K3Ta2S11 is a semiconductor with a bandgap of about 2.21 eV. Eu2Ga3Ir has a bandgap of 0 eV. It is a metal. For In3Ir, the bandgap is zero. Consider TaIrGe, which has a bandgap of 1.64 eV. For iridium disulphide, $E_g$ = 0.9 eV. What is the bandgap of LaIr5? It has none, as it is a metal.